Take the band gap of sodium vanadium trioxide (NaVO3) to be approximately 3.1 eV. Another example is Mg2YVO6, with a band gap of about 2.9 eV. Sr4V2(Se2O7)3 has a band gap of around 2.66 eV. The conduction band of V2PbO6 lies approximately 2.6 eV above its valence band. $E_g$(Bi0.6Dy0.4VO4) = 2.62 eV. Scandium vanadate (ScVO4) is characterized by a band gap of 3.49 eV.